Measured properties

formula & method & value [fOhm m2] \\
\hline
Ag (Fm-3m, film, 4.2 K): Resistance times area added by each pair of Ag/Pd interfaces (2AR, one bilayer period, with the layers' own resistivity taken off) for current perpendicular to the layers, in sputtered multilayers of 3 nm Ag and 3 nm Pd at 4.2 K; positive means added resistance, uncertainty 0.15. The samples are sputtered stacks, not epitaxial (001) superlattices & experiment & 0.7 \\